The band gap of HgO is 2.2 eV.

BaO (Eg = 4.0 eV) is a wide-gap material.

Take the band gap of Sr₃MgSi₂O₈ to be 5.96 eV.

Another example is Bi₅O₇I, with a band gap of around 2.59 eV.